Gap
- CsSbS6: 2.25 eV
- Cs2HgSn3S8: 2.72 eV
- Cs2PtI6: 1.3 eV
- Cs2SnCl2.68Br3.32: 3.55 eV
- Cs2ZnGe3Se8: 2.31 eV
- CsCuTeS3: 2.15 eV